The band gap is 2.46 eV for Mn3As2H26S8N10, 1.5 eV for nickel thiogallate (NiGa2S4), 1.58 eV for Mn2Ga2S5, 1.9 eV for AgInS2 (chalcopyrite), 1.32 eV for Pb5Sb4S11, 2.34 eV for KYbSiS4, 3.7 eV for ZnCaOS, 2.6 eV for Tl3TaS4, 0.99 eV for Bi2OS2 and 2.56 eV for LaSO.